How wide is the band gap in EuErCuS₃? It's 1.93 eV. Consider CuBiS₂, which has a band gap of around 1.65 eV. How wide is the band gap in Cu₂PbSiS₄? It's 1.69 eV. The band gap of Cu₂Ga₄Te₇ is 1.04 eV. The conduction band of copper diphosphide (CuP₂) lies 1.55 eV above its valence band. The valence and conduction bands of Ba₂SrSc₂Cu₂S₂O₅ are separated by 3.12 eV.